Forbidden gap
- CsEuCl3: 2.91 eV
- Cs2FeP2Se6: 2.02 eV
- CsAgCl2: 4.17 eV
- Cs2BiAgBr6: 2.19 eV
- CsInSn2Se6: 1.78 eV
- Cs3Sb0.26Bi1.74Cl9: 2.95 eV